| Material | E_g (eV) |
|---|---|
| La₂O₂SO₄ | 5.3 |
| BaY₂NiO₅ | 2.3 |
| LaCuOTe | 2.31 |
| Ti₄O₇ | 0.25 |